Bandgap
- BaGa₂GeSe₆: 2.22 eV
- BaCuSF: 3.2 eV
- NaBa₄Ge₃S₁₀Cl: 3.49 eV
- BaZrS₃: 1.81 eV